Table 1. Gap of some solids
Material	E_g (eV)
Pb4(BO3)2SO4	3.65
W2B	0
AlBMo	0
Nb3B4	0